| Crystal | E_g (eV) |
|---|---|
| La2Mo3O12 | 3.6 |
| La3Sb4Au3 | 0.15 |
| BiLa | 0 |
| LaNi2AsN | 0 |
| LiZnP | 2.04 |
| LiNb0.94Ta0.06O3 | 3.87 |